Table 9. Gap of some solids
Material	E_g (eV)
RbVO₃	3.1
MnO	3.6
SmHfO₂N	2.85
Gd₂Ti₂O₇	3.5
In₂O₃	2.8
LiNb0.25Ta0.75O3	4.18